| Compound | Gap (eV) |
|---|---|
| Ca6Sb0.94Bi1.06N2 | 1.1 |
| CaIrO3 | 0.34 |
| Ca2Si | 0.9 |
| Ca0.98Mg0.02TiO3 | 3.44 |
| Li3CaMnN3 | 1.19 |
| Ca2CdAs2 | 1.0 |